| Compound | $E_g$ (eV) |
|---|---|
| Mn5Ge3 | 0 |
| platinum manganese | 0 |
| MnCd4Te5 | 1.72 |
| zinc manganese oxide | 1.7 |
| EuMn2P2 | 0.68 |
| YMn2O5 | 1.21 |
| manganese(II) selenide (MnSe) | 2.5 |
| AgMnO2 | 1.43 |
| holmium manganite (HoMnO3) | 1.35 |
| yttrium manganite | 1.28 |